Reported measurements

Measurements on SmRh (Pm-3m) yield a unit cell of a = 3.466 Å, 20.82 Å³ per atom. By experiment, one obtains for La2Si3Ni (P6/mmm) a unit cell of a = 4.077 Å.